Reported measurements

As measured, PbO (P4/nmm) is found to have a unit cell of a = 3.97 Å, c = 5.02 Å, 19.8 Å³ per atom. As measured, Ba4B2N4O (Cmce) is found to have a unit cell of a = 15.75 Å, b = 7.29 Å, c = 7.32 Å, 19.1 Å³ per atom.